Measured properties

Measurements on LiCl (Fm-3m, 298.15 K) yield a standard entropy of 59.3 J/(mol K).

By experiment, one obtains for CaF2 (Fm-3m, 298.15 K) a standard entropy of 68.49 J/(mol K).

Measurements on BaCO3 (Pnma, 298.15 K) yield a standard entropy of 112.1 J/(mol K).

By experiment, one obtains for NaF (Fm-3m, 298.15 K) a standard entropy of 51.1 J/(mol K).

Measurements on AsS (P21/c, 298.15 K) yield a standard entropy of 63.5 J/(mol K).

By experiment, one obtains for NaBO2 (R-3c, 298.15 K) a standard entropy of 73.52 J/(mol K).

Measurements on RhO2 (P42/mnm, 298.15 K) yield a standard entropy of 45.12 J/(mol K).

Measurements on NbO2 (I41/a, 298.15 K) yield a standard entropy of 54.51 J/(mol K).

Measurements on SnSb4Te7 (P-3m1, powder, 298 K) yield a standard entropy of 613 J/(mol K).

By experiment, one obtains for CoCO3 (R-3c, powder, 298.15 K) a standard entropy of 88.9 J/(mol K).

By experiment, one obtains for Na2O (Fm-3m, 298.15 K) a standard entropy of 75.09 J/(mol K).

By experiment, one obtains for CaTiO3 (Pnma, 298.15 K) a standard entropy of 93.6 J/(mol K).

Measurements on PdO (P42/mmc, 298.15 K) yield a standard entropy of 39.58 J/(mol K).

By experiment, one obtains for Ag2CO3 (P21/m, 298.15 K) a standard entropy of 167 J/(mol K).

Measurements on BaH2I2O7 (C2/c, 298 K) yield a standard entropy of 297.1 J/(mol K).

Measurements on MgMoO4 (C2/m, 298.15 K) yield a standard entropy of 119.1 J/(mol K).

By experiment, one obtains for Lu2Sn2O7 (Fd-3m, powder, 298.15 K) a standard entropy of 229.8 J/(mol K).

By experiment, one obtains for ZrN (Fm-3m, 298 K) a standard entropy of 38.9 J/(mol K).

Measurements on Ba (Im-3m, 298.15 K) yield a standard entropy of 62.35 J/(mol K).

By experiment, one obtains for Al(OH)3 (P21/c, 298.15 K) a standard entropy of 68.4 J/(mol K).

Measurements on LuPO4 (I41/amd, 298.15 K) yield a standard entropy of 99.72 J/(mol K).

Measurements on MnO (Fm-3m, 298.15 K) yield a standard entropy of 59.02 J/(mol K).

By experiment, one obtains for NaCNO (R3m, 298.15 K) a standard entropy of 96.64 J/(mol K).

By experiment, one obtains for Cs2U(MoO5)2 (Pbca, powder, 298.15 K) a standard entropy of 394.1 J/(mol K).